What is the energy gap of Nb6C5? It has none, as it is a metal.

The accepted value for the energy gap of Gd2CCl2 is approximately 0.39 eV.

Another example is Na3C3N3O3, with an energy gap of 5.06 eV.

The valence and conduction bands of C3H7NO2S are separated by 4.68 eV.

V6C5 is a metal (Eg = 0 eV).

What is the energy gap of GdRh3C? It has none, as it is a metal.